For CrSBr, the band gap is around 1.5 eV.

CsPbBrCl2 is known to have a band gap of 2.88 eV.

CrBr3 is known to have a band gap of 1.48 eV.

TlPb2Br0.5I4.5 is a semiconductor. Its band gap is about 2.39 eV.

RbBr is an insulator whose band gap is approximately 7.4 eV.

RbGeBr3 has a 2.74 eV band gap.

$E_g$(Cs3Bi2Br6.75Cl2.25) = 2.67 eV.

KPb2Br5 ($E_g$ = 4.12 eV) is a wide-gap material.

HgBr2 exhibits a band gap of about 3.6 eV.

Take the band gap of Rb2SnBr3Cl3 to be about 3.14 eV.